Ta2NiS5 is known to have a band gap of around 0.27 eV.

The accepted value for the band gap of TaFeSb is 0.53 eV.

For CuTaN2, E_g = 1.5 eV.

The band gap of YTaN2O is 2.1 eV.